CuSeTe
Bandgap: 0 eV

CuGaS1.5Se0.5
Bandgap: 2.29 eV

Cu(NCS)₂
Bandgap: 1.3 eV

CuAl0.75Ga0.25O2
Bandgap: 3.17 eV